The conduction band of RbZn4As3 lies about 0.58 eV above its valence band.

Rb4GeP4Se12 is a semiconductor whose band gap is around 2.0 eV.

RbSn2Br5 has a 3.08 eV band gap.

For Rb2PdC2, the band gap is about 2.77 eV.

Sr0.5Rb0.5BiO3 has no band gap: it is a metal.

How wide is the band gap in Rb2TeBr6? It's approximately 2.19 eV.